Laboratory data

[measured] CsI (Pm-3m, at 4.2 K, on a single crystal): elastic constant C11 = 27 GPa
[measured] SrTiO3 (Pm-3m, cubic perovskite, 295 K): elastic constant C11 = 312 GPa
[measured] MnAs (P63/mmc): elastic constant C11 = 50 GPa
[measured] MgSiO3 (Pbca): elastic constant C11 = 216 GPa
[measured] Tl (Im-3m, at 523 K, by inelastic neutron scattering): elastic constant C11 = 43 GPa
[measured] Rb2SnBr6 (Fm-3m): elastic constant C11 = 19 GPa
[measured] CH4N2S (Pnma, at 273 K, by ultrasound spectroscopy, on a single crystal): elastic constant C11 = 10 GPa
[measured] Ni (Fm-3m, 0 K): elastic constant C11 = 261 GPa
[measured] KNO3 (Pnma, by ultrasonic pulse echo, on a single crystal): elastic constant C11 = 20 GPa
[measured] AlGa4As5 (F-43m): elastic constant C11 = 119 GPa
[measured] MgCO3 (R-3c): elastic constant C11 = 262 GPa
[measured] Ni2MnGa (Fm-3m): elastic constant C11 = 136 GPa